Laboratory data

When BiAsO4 (I41/a) is measured, the unit cell is a = 5.08 Å, c = 11.7 Å, 12.6 Å³ per atom. Researchers measured CaF2 (Fm-3m, 298 K) and found that its unit cell is a = 5.46 Å, 13.6 Å³ per atom. When LiAl2AgSe4 (I-42d) is measured, the unit cell is a = 5.91 Å, c = 10.71 Å. Researchers measured SmSb2O4Cl (P4/ncc) and found that its unit cell is c = 17.65 Å. Researchers measured C6H5NCl2 (P21/c, 293 K) and found that its unit cell is 12.6 Å³ per atom. When KAsW2O9 (P212121, 293 K) is measured, the unit cell is a = 4.97 Å, b = 9.18 Å, c = 16.68 Å, 14.6 Å³ per atom. Researchers measured InNi2 (P63/mmc) and found that its unit cell is a = 4.19 Å, c = 5.12 Å, 13.0 Å³ per atom. When CsBiF6 (R-3, powder) is measured, the unit cell is a = 7.93 Å, c = 8.27 Å. When Co3Ir (P63/mmc) is measured, the unit cell is c = 4.16 Å. Researchers measured NaCrF4 (P21/c) and found that its unit cell is 12.7 Å³ per atom. Researchers measured C12H8CdN8S2 (P-1, 173 K) and found that its unit cell is 12.0 Å³ per atom. Researchers measured CeB4 (P4/mbm) and found that its unit cell is a = 7.2 Å, c = 4.1 Å, 10.6 Å³ per atom. Researchers measured Ba2H3I (P-3m1) and found that its unit cell is c = 8.12 Å. When C16H10N4O2 (P212121, 293 K) is measured, the unit cell is a = 7.38 Å, b = 7.6 Å, c = 23.25 Å. When K2ZrO3 (Pnma) is measured, the unit cell is a = 5.93 Å, b = 10.48 Å, c = 7.03 Å, 18.2 Å³ per atom. Researchers measured MoH2C2NO3 (Pbca, 293 K) and found that its unit cell is a = 7.39 Å, b = 14.04 Å, c = 7.57 Å, 10.9 Å³ per atom.